Table 1. Forbidden gap of some solids
Material	Eg (eV)
(Al0.11Ga0.89)2O3	4.88
PrZnAsO	1.9
SmZnAsO	1.9
YInO₃	3.8
Ca₂P₂O₇	8.3
BiO₂	2.0